Cu2ZnSnS1.84Se2.16 possesses a forbidden gap of 1.27 eV.

Cu6Sn5 is a metallic conductor, and has no forbidden gap.

With a forbidden gap of 0.4 eV, BiCuTeO is a narrow-gap material.

Cu1.10Ga1.09Ge0.91S4 (E_g = 2.49 eV) is a semiconductor.

CsCuZrS3 is a semiconductor. Its forbidden gap is about 1.42 eV.

CsCuPSe3 is characterized by a forbidden gap of 2.44 eV.